Another example is LiAsSe2, with a band gap of 1.06 eV.

The band gap of AgTlSe2 is 0.72 eV.

For Cu2CdGeS1.6Se2.4, Eg = 1.61 eV.

The band gap of niobium triselenide (NbSe3) is 0 eV, as it is metallic.

Zn0.12Mn0.88Ga2Se4 is known to have a band gap of approximately 2.65 eV.

TlBiP2Se6 possesses a band gap of approximately 1.23 eV.

For ytterbium(II) selenide, Eg = 1.35 eV.

CuRh2Se4 is a metal, with no band gap.

The accepted value for the band gap of copper tantalum selenide (Cu3TaSe4) is 2.35 eV.

Eg(indium(II) selenide) = 1.25 eV.